| Material | Energy gap (eV) |
|---|---|
| trimolybdenum phosphide | 0 |
| Cu₆PS₅Br | 2.2 |
| cadmium tin phosphide (CdSnP₂) | 1.17 |
| UPS | 0 |
| boron thiophosphate | 3.3 |
| NaB₃P₂S₁₀ | 3.42 |